chromic chloride
Band gap: 3.0 eV

rubidium hexachlorotellurate(IV) (Rb2TeCl6)
Band gap: 2.38 eV

RbZn2BO3Cl2
Band gap: 6.26 eV

lithium chloride (LiCl)
Band gap: 9.4 eV

samarium oxychloride
Band gap: 4.74 eV

lanthanum(III) chloride (LaCl3)
Band gap: 7.0 eV